The band gap of V3Sb2 is 0 eV, as it is metallic. Another example is BiZn2VO6, with a band gap of around 2.4 eV. It takes 0.48 eV to lift an electron across the band gap of V2PO5. For V3Ge2, the band gap is zero. Lu0.5Nd0.5VO4 (E_g = 3.65 eV) is a wide-gap material. Vanadium tetrasulfide's band gap is 1.0 eV. ScV0.3P0.7O4 is known to have a band gap of about 3.94 eV. The accepted value for the band gap of Cu3O4V is about 1.17 eV. Ti0.993V0.007O2 exhibits a band gap of 3.18 eV. Ti0.997V0.003O2 is known to have a band gap of around 3.16 eV.